For Na6Cd7S10, the bandgap is 2.62 eV.

The conduction band of ZnCaOS lies about 3.7 eV above its valence band.

The bandgap of CeErS3 is 1.3 eV.

Take the bandgap of Mg2SnS4 to be 2.05 eV.

For CsCuTeS3, Eg = 2.15 eV.

HfS1.81Te0.19 is characterized by a bandgap of 0.88 eV.

Take the bandgap of Na2ZnSn2S6 to be approximately 2.71 eV.

For In2FeS4, the bandgap is 1.38 eV.

Going from CsBiGeS4 to K4GeP4S12, the bandgap rises from 2.28 eV to 3.0 eV.